| Material | E_g (eV) |
|---|---|
| VSi₂ | 0 |
| ScSi | 0 |
| CeNi₂Si₂ | 0 |
| AgLaSiS₄ (P21/c) | 3.33 |